| Crystal | Eg (eV) |
|---|---|
| LiInO2 | 4.0 |
| Ga0.917In0.083As0.079Sb0.921 | 0.62 |
| In0.91Ga0.09As | 0.47 |
| In0.93Ga0.07As | 0.48 |
| In6S7 | 0.64 |
| CuInSnSe4 | 0.71 |